cadmium(II) fluoride (CdF₂)
Bandgap: 8.0 eV

LaS0.254Se0.746F
Bandgap: 2.28 eV

niobium dioxyfluoride
Bandgap: 3.2 eV

lanthanum fluorosulfide (LaSF)
Bandgap: 2.8 eV

SnB₂O₃F₂
Bandgap: 5.1 eV

indium(III) fluoride
Bandgap: 8.2 eV